Table 7. Band gap of some solids
Material	Eg (eV)
Zn2Te3O8	3.75
Zn2TiO4	3.44
Zn5In2S8	2.84
CsZnPrTe3	2.12
MnZn(GeN2)2	2.6
ZnGa2GeN4	3.02